Sr0.95La0.05TiO3
Bandgap: 3.02 eV

RbTiPO5
Bandgap: 3.35 eV

BaTi(PO4)2
Bandgap: 3.8 eV

titanium silicon carbide (Ti3SiC2)
Bandgap: 0 eV